The energy gap is 3.49 eV in Pb2Se2O7, against 0.28 eV in Pb0.88Ge0.12Se. Tl4PbTe3 and Cu2PbGeS4 have energy gaps of 0.19 and 1.55 eV, respectively. For Pb9Sb8S21, E_g = 1.5 eV. What is the energy gap of lead iodide? It is 2.32 eV. Another example is Pb0.85Sn0.15Te, with an energy gap of 0.11 eV. For PbSb2S4, the energy gap is 1.13 eV. PbS0.5Se0.5 exhibits an energy gap of about 0.33 eV. The conduction band of Pb0.6Ge0.4Se lies 0.4 eV above its valence band.